Researchers measured LaTiO3 (Pnma, 300 K) and found that its highest zone-centre phonon is 655 cm⁻¹.